Ba₂YGaTe₅ is a semiconductor. Its band gap is 1.08 eV. The conduction band of CsTe₂O₆ lies about 1.36 eV above its valence band. How wide is the band gap in PbBi₄Te₇? It's 0.2 eV. Eg(diantimony tritelluride) = 0.3 eV. Chromium silicon telluride is known to have a band gap of around 0.4 eV. Pt₃Te₄ has a band gap of 0 eV. It is a metal. Eg(FeSb₂Te) = 0.27 eV. The conduction band of BaBiTe₃ lies 0.26 eV above its valence band. Tl₂TeI₆ is a semiconductor whose band gap is approximately 1.47 eV. Take the band gap of thallium indium ditelluride to be around 0.86 eV.